Ba2BiInSe5 exhibits a bandgap of about 1.4 eV.

Ba3In2Cu2S2O5 possesses a bandgap of 1.77 eV.

U2Pt2In is metallic, so its bandgap is 0 eV.

InSb is characterized by a bandgap of 0.17 eV.

For Ba4In8Sb16, the bandgap is 0.1 eV.

The valence and conduction bands of Li2In2GeS6 are separated by 3.45 eV.

For LaRhIn5, the bandgap is zero.

NaInS2 possesses a bandgap of 2.3 eV.

The accepted value for the bandgap of Ba3In2Ag2Se2O5 is 1.44 eV.

CdGaInS4 is characterized by a bandgap of 2.58 eV.